The bandgap of Hg3S2I2 is 2.25 eV.

The bandgap in PdS2 amounts to 0.7 eV.

Ga2Sn2S5's bandgap is around 2.14 eV.

SbSI ($E_g$ = 1.84 eV) is a semiconductor.

What is the bandgap of In2FeS4? It is 1.38 eV.

Cu2GeS0.6Se2.4 is a semiconductor. Its bandgap is 1.07 eV.